Laboratory data

Q: What Eu2+ emission energy has been measured for RbBr (Fm-3m, as the absorption less the Stokes shift, from compiled spectroscopic data)?
A: 2.99 eV.